Scandium is a metal (E_g = 0 eV).

How wide is the band gap in ScNiSb? It's 0.38 eV.